For Rb₃Ti₃P₅O₂₀, Eg = 3.54 eV.

ZnSnP₁₄ is a semiconductor whose bandgap is approximately 1.6 eV.